For Cs₂MnP₂Se₆, the bandgap is around 2.19 eV. With a bandgap of 3.7 eV, Zn₂PN₃ is a wide-gap material. Cs₂SnP₂Se₆ (E_g = 2.06 eV) is a semiconductor. For EuMn₂P₂, E_g = 0.68 eV. The bandgap of iron tetraphosphide (0.32 eV) is narrower than that of cadmium silicon phosphide (2.2 eV). The bandgap of dirhodium phosphide is 0 eV, as it is metallic. In3As1.989P1.011 exhibits a bandgap of approximately 0.7 eV. TlErP₂Se₆ (E_g = 2.13 eV) is a semiconductor. The bandgap of AgAlP₂Se₆ is 2.42 eV.